Band gap
- Na2FeH4C5(N2O)3: 2.45 eV
- lanthanum sesquicarbide: 0 eV
- V2AsC: 0 eV
- Mo2Ti2AlC3: 0 eV
- CFe2Si2Y2: 0 eV
- copper thiocyanate (CuSCN): 3.5 eV